YCuOSe is characterized by a band gap of 2.58 eV. Molybdenum diselenide (MoSe₂) is a semiconductor whose band gap is about 1.1 eV. LGSe (LiGaSe₂) is a wide-gap material whose band gap is about 3.57 eV. The band gap of Pb0.6Ge0.4Se is 0.4 eV. The band gap of Cu₂OSeO₃ is 2.5 eV. Another example is GeS0.63Se0.37, with a band gap of about 1.42 eV. LaBiSSeO is characterized by a band gap of 0.5 eV. The band gap in Cs₂SnAs₂Se₉ amounts to 1.45 eV. TaAgSe₂O₇ exhibits a band gap of about 3.55 eV. Ruthenium diselenide (RuSe₂) is characterized by a band gap of 0.9 eV.